Table 9. Forbidden gap of some solids
Material	E_g (eV)
Ca₃Ti₂O₇	3.94
Sr₂ScO₃CuS	3.17
Gd₃WO₆Cl₃	3.65
lithium iodate (LiIO₃)	4.37
zinc oxide (ZnO)	3.35
Gd₂SeO₂	3.6
vanadium(III) oxide (V₂O₃)	0.6
aluminium orthophosphate	8.1
BaY₂NiO₅	2.3
Sr₂CrNbO₆	2.36